Band gap
- ZnSiAs2: 1.7 eV
- ZnS: 3.67 eV
- LiZnN: 1.98 eV
- AgZnPS4: 2.76 eV
- LiZnP: 2.04 eV
- CsGdZnS3: 3.7 eV